The band gap is 4.48 eV for Lu₂SO₂, 4.0 eV for Ta₂O₅, 2.5 eV for Pb2.2Sn0.8O4 and 3.36 eV for Sr₂TiO₃F₂.